Experimental results

Experiment gives CdO (Fm-3m, film, rocksalt (fcc)) an electron mass of 0.17 m_e.

Experiments find that SrTiO3 (I4/mcm) has an electron mass of 1.41 m_e.

Experiments find that Al0.72Ga0.28N (P63mc, 300 K) has an electron mass of 0.336 m_e.

Experiment gives Bi4O4SeCl2 (I4/mmm, tetragonal layered, in the basal plane) an electron mass of 0.278 m_e.

Experiments find that ZnSe (F-43m) has an electron mass of 0.13 m_e.

Experiments find that GaAs (F-43m, film, zinc blende, 4.2 K) has an electron mass of 0.0675 m_e.

Experiment gives GaN (P63mc, wurtzite) an electron mass of 0.2 m_e.

Experiments find that Cd(GaS2)2 (I-4, along c, 10 K) has an electron mass of 0.21 m_e.